Laboratory data

[measured] In3Pb2 (Fm-3m, 95 K): rise of the fcc In-Pb lattice constant with lead content, 40 to 75 at.% Pb: value = 0.00247 A per at.% Pb